CsAu(IO3)4 has a 2.6 eV band gap.

C4H19Cs19Hg7N4Se19 has a 2.1 eV band gap.

The band gap in Cs2Tl2Cl6 amounts to approximately 2.5 eV.

CsGeI3 (E_g = 1.6 eV) is a semiconductor.